For NiAl, the band gap is zero.

What is the band gap of Ni₃Bi₂S₂? It has none, as it is a metal.

Consider Ni₃TeO₆, which has a band gap of around 2.6 eV.

DyNiSb has a 0.13 eV band gap.